| compound | value [eV], experimental |
|---|---|
| ZrTe3 (P21/m, 7 K): Energy shift of the lower quasi-one-dimensional Te 5p band at the B point (its van Hove singularity), relative to the Fermi level, in ZrTe2.96Se0.04 (Se replacing 1.3% of the Te) minus undoped ZrTe3, at 7 K; negative means deeper into the occupied states. Both crystals are metals, so this is a band shift and not a band gap | -0.012 |
| SiC (F-43m): Depth of the tungsten-related deep level below the conduction band edge of 3C-SiC (Ec minus the level energy; positive means inside the gap), for W as a dilute dopant, amount not stated. It is a defect level, not a change of the band gap | 0.47 |
| TiO2 (P42/mnm): Activation energy of electrical conduction (200-370 K) in rutile TiO2-xFx with x = 0.7 (35% of O replaced by F), up from 0.17 eV at x = 0.3; the authors ascribe it to excitation of Ti3+ d electrons into the conduction band. It is not the band gap | 0.28 |
| SiC (P63mc, 4-layer polytype, film): depth below the conduction band edge of the (-/0) acceptor level of the carbon vacancy in 4H-SiC, Z2 trap, assigned to the pseudocubic site | 0.41 |